{"formula": "Al(FeB)2 (Cmmm, 5 K): Saturation moment at 5 K per transition-metal atom (Fe/Mn average) with Mn on 36% of the Fe sites; 1.22 muB without Mn", "source": "experimental", "value [muB]": 0.57}
{"formula": "Mn3Sn (P63/mmc, powder, 5 K): Ordered ferromagnetic moment (along c) per Mn/Fe atom, averaged over the site, at 5 K in Mn1.8Fe1.2Sn (40% of the Mn replaced by Fe)", "source": "experimental", "value [muB]": 1.5}
{"formula": "La(CoP)2 (I4/mmm, 2 K): Spontaneous moment per Co atom in the ferromagnetic ground state of LaCo2P2 at 2 K, with the field along the easy a axis", "source": "experimental", "value [muB]": 0.46}
{"formula": "MnBiO3 (C2/c, powder, 20 K): Ordered moment per Mn atom in collinear ferromagnetic BiMnO3 at 20 K, spins along [010] (uncertainty 0.3 muB)", "source": "experimental", "value [muB]": 3.2}